Reported measurements

Task: give the experimental result for KCrCuF6 (P21/c).
Answer: unit cell 13.5 Å³ per atom